Reported measurements

Measurements on FeCu (Fm-3m) yield a unit cell of a = 3.638 Å.
Measurements on Pr2Si2.5Al0.5O3.5N3.5 (P-421m) yield a unit cell of a = 7.783 Å, c = 5.086 Å.
By experiment, one obtains for NiAgO2 (R-3m) a unit cell of a = 2.939 Å, c = 18.37 Å, 11.45 Å³ per atom.
Measurements on PH10C5N3O4 (C2/c, 296 K) yield a unit cell of 9.79 Å³ per atom.
By experiment, one obtains for Sr2ZnO2Cl2 (I4/mmm, powder, 295 K) a unit cell of a = 4.07 Å, c = 15.201 Å.
Measurements on RbInSe2 (C2/c) yield a unit cell of 32.77 Å³ per atom.
By experiment, one obtains for BaCo2P2O8 (P-3) a unit cell of a = 5.223 Å, c = 8.261 Å, 15.01 Å³ per atom.
Measurements on Ca3B4H12O3 (Cmc21, 298 K) yield a unit cell of a = 8.998 Å, b = 8.056 Å, c = 11.768 Å, 9.69 Å³ per atom.
By experiment, one obtains for Li6UO6 (R-3m) a unit cell of a = 8.338 Å, c = 7.352 Å, 11.35 Å³ per atom.
Measurements on YPb3 (Pm-3m) yield a unit cell of a = 4.813 Å.
By experiment, one obtains for C9H20N4 (Cmc21, 200 K) a unit cell of a = 9.581 Å, b = 11.325 Å, c = 9.945 Å, 8.17 Å³ per atom.
By experiment, one obtains for CaAlF5 (C2/c) a unit cell of a = 8.712 Å, b = 6.317 Å, c = 7.349 Å.
Measurements on CeIr3Si2 (Imma, orthorhombic ErRh3Si2-type) yield a unit cell of a = 7.178 Å, b = 9.726 Å, c = 5.597 Å.
By experiment, one obtains for Li0.2CdP2 (I4122) a unit cell of a = 7.669 Å, c = 4.447 Å.
Measurements on KAlO2 (Pbca, powder, 295 K) yield a unit cell of a = 5.433 Å, b = 10.924 Å, c = 15.469 Å.
Measurements on CePt2Sn2 (P4/nmm, polycrystal) yield a unit cell of c = 10.385 Å.
By experiment, one obtains for Fe0.2V1.8O3 (R-3c) a unit cell of a = 4.97 Å, c = 13.93 Å.
Measurements on Zr3Mn4Si6 (P42/mbc) yield a unit cell of a = 17.133 Å, c = 5.106 Å, 14.41 Å³ per atom.
By experiment, one obtains for La2CuIrO6 (P-1, powder, triclinic double perovskite, 300 K) a unit cell of a = 5.8 Å, b = 7.728 Å, c = 5.602 Å.
Measurements on Co3Sn2S1.8Se0.2 (R-3m) yield a unit cell of a = 5.377 Å, c = 13.248 Å.
Measurements on PrSi2Os2 (I4/mmm) yield a unit cell of a = 4.168 Å, c = 9.901 Å, 17.20 Å³ per atom.
By experiment, one obtains for V2ZnO4 (Fd-3m) a unit cell of a = 8.409 Å, 10.62 Å³ per atom.
Measurements on Hf2InC (P63/mmc, powder) yield a unit cell of c = 14.74 Å.
By experiment, one obtains for MnS2 (Pa-3) a unit cell of a = 6.101 Å.